{"formula": "BiSeI (Pnma, powder, 8 K): Ionization energy (level above the valence-band top) of a deep acceptor in undoped BiSeI, from the 1.282 eV photoluminescence band at 8 K; tentatively assigned to the Bi vacancy by comparison with calculations, not identified directly", "source": "measured", "value [meV]": 240}
{"formula": "Bi (R-3m, film): Band gap (positive = gap, negative = band overlap) fitted to Hall carrier density versus temperature, for a Bi/Sb superlattice of 15 A Bi / 1.5 A Sb with (0001) interfaces; the same fit, of limited absolute accuracy, gives -25 meV for a pure Bi film", "source": "measured", "value [meV]": -10}
{"formula": "GaP (F-43m): Binding energy of the hole on a dilute Zn acceptor (Zn on a Ga site) in GaP, i.e. the acceptor level's height above the valence-band maximum; optical value, uncertainty 1 meV", "source": "measured", "value [meV]": 70.1}
{"formula": "WS2 (R3m, film, 1 layer): Depth below the conduction band minimum of the upper of the two empty in-gap states of a single neutral S vacancy in monolayer WS2 (positive = below the band edge)", "source": "measured", "value [meV]": 522}
{"formula": "ZrO2 (Fm-3m, nanostructure): Activation energy (+/- 1 meV) assigned to the binding of oxygen-bound interstitial hydrogen, measured with its light analogue the muon, to an electron polaron on a neighbouring Zr in yttria-stabilized zirconia; positive means bound, and the polaron's self-trapping energy is not included, so it is not the donor level depth", "source": "measured", "value [meV]": 12}
{"formula": "InSe (P63/mmc): Redshift of the near-band-edge photoluminescence peak of InSe doped with nominally 0.5 at.% Sn, relative to undoped InSe (1010 nm to 1025 nm); positive means lower energy with Sn", "source": "measured", "value [meV]": 18}
{"formula": "FeSi (P213, 100 K): Energy of the resonant vibrational mode of Ir impurities in FeSi, with Ir in place of 4% of the Fe atoms (not Si), seen as a kink in the transverse acoustic branch", "source": "measured", "value [meV]": 17}
{"formula": "CdTe (F-43m, film): Position of the metastable, lattice-relaxed indium (DX) level in In-doped CdTe above the conduction band edge at ambient pressure (positive means resonant with the conduction band)", "source": "measured", "value [meV]": 110}
{"formula": "Bi (R-3m, film): Effective thermal gap Eg, from resistivity ~ exp(Eg/2kT), of a Bi/Sb superlattice of 10 A Bi / 1 A Sb (period 11 A) stacked along the trigonal axis, i.e. (0001) interfaces; random-alloy films of the same average composition give 35-40 meV", "source": "measured", "value [meV]": 29}
{"formula": "Y2O3 (Ia-3, powder): Depth below the conduction-band minimum of the donor level of isolated oxygen-bound interstitial hydrogen, measured on its light analogue muonium as an activation energy in a shallow-donor model (uncertainty 9 meV)", "source": "measured", "value [meV]": 21}
{"formula": "CdTe (F-43m): Binding (ionisation) energy of the isolated shallow iodine donor on a Te site in CdTe, i.e. depth of its level below the conduction-band minimum (positive = inside the gap), dilute doping, low temperature", "source": "measured", "value [meV]": 15}
{"formula": "Ba(MnAs)2 (I4/mmm, powder, 8 K): Exchange constant times Mn spin, S·J2, between next-nearest Mn neighbours within a plane, in the G-type antiferromagnetic state (Heisenberg energy J Si·Sj per pair; positive favours antiparallel spins)", "source": "measured", "value [meV]": 9.5}